ZnSnP14
Band gap: 1.6 eV

La3Ni4P4O2
Band gap: 0 eV